{"formula": "FeCo (Pm-3m, polycrystal, 300 K): Induced 5d spin moment on each Os impurity atom in Permendur (Fe49Co49V2) doped with 3% Os, at 300 K and 6 T; positive means parallel to the host's magnetisation", "source": "experimental", "value [muB per Os atom]": 0.5}